La5As2S9Cl3 is a semiconductor. Its bandgap is about 2.87 eV.

For CsSnBrCl2, Eg = 2.42 eV.

Hg3Te2Cl2 possesses a bandgap of 2.63 eV.

Hg3AsS4Cl has a 2.41 eV bandgap.